Li0.8Zn0.2Ge1.8Ga0.2N3
Band gap: 3.54 eV

Y3GaO6
Band gap: 5.49 eV

ScGa3
Band gap: 0 eV

In0.93Ga0.07As
Band gap: 0.48 eV